Consider CsAu(IO3)4, which has a band gap of about 2.6 eV. AgCrO2 is known to have a band gap of approximately 1.68 eV.